Band gap
- LaOs2: 0 eV
- SrOs4Sb12: 0 eV
- osmium sesquisilicide: 2.3 eV
- LaOs4Sb12: 0 eV
- KBiP2S6: 2.3 eV
- Li3AlP2: 2.75 eV